AlBMo has no band gap: it is a metal. Al5C3N is a semiconductor with a band gap of approximately 2.2 eV. Al2Ru exhibits a band gap of 0.3 eV. Aluminium arsenide (AlAs) exhibits a band gap of 2.16 eV. Another example is CALGO, with a band gap of around 4.5 eV. What is the band gap of V5Al8? It has none, as it is a metal. Cu3Al2 is a metal, with no band gap. The band gap of AlAu4 is 0 eV, as it is metallic. The band gap is 6.0 eV in sodium β-alumina (NaAl11O17), against 2.67 eV in copper aluminum diselenide.